Band gap
- RbGeBr3: 2.74 eV
- Ag2GeO3: 1.8 eV
- Sr3GeOS4: 4.1 eV
- Ge2Pd2Yb: 0 eV
- Li2In2GeSe6: 2.3 eV
- Cu1.10Ga1.09Ge0.91S4: 2.49 eV